Tb2O3
Band gap: 3.8 eV

Sr2MgMoO6
Band gap: 2.7 eV

Sr2PbO4
Band gap: 1.75 eV

Gd2Ti2O7
Band gap: 3.5 eV